E_g(CuCrO₂) = 3.2 eV. Going from Sr₂CrNbO₆ to TmVO₄, the bandgap rises from 2.36 eV to 3.7 eV. How wide is the bandgap in Ba₂Sb₂O₂S₃? It's 2.78 eV. For YbAlO₃, the bandgap is 5.0 eV. Y0.667Cu3Ti4O12 (E_g = 1.8 eV) is a semiconductor. LaBi₂ClO₄ is a semiconductor whose bandgap is around 2.79 eV. With a bandgap of 4.0 eV, Li₂SnTeO₆ is a wide-gap material. Going from Sm₂Ti₂S₂O₅ to Cr₂O₃, the bandgap rises from 2.0 eV to 3.4 eV.